| Crystal | Bandgap (eV) |
|---|---|
| La₅Cu₆O₄S₇ | 2.0 |
| Sr₃Sc₂Cu₂S₂O₅ | 3.14 |
| cuprous aluminum chloride | 4.39 |
| cuprous chloride (CuCl) | 3.4 |